Consider C₁₆H₂₂Br₆F₂N₂Sn, which has a forbidden gap of 2.58 eV. Sc₃NiC₄ is a metallic conductor, and has no forbidden gap.